Experimental results

| compound | value [eV per unit Se fraction x], experimental |
|---|---|
| SbSeI (Pnma, nanostructure): Slope of the indirect band gap of SbS(1-x)Se(x)I with Se fraction x, from a linear fit over x = 0 to 1 (Eg = 1.852 eV at x = 0). Negative means the gap narrows with Se, so replacing Se in SbSeI with S widens it by 0.210 eV for full replacement | -0.21 |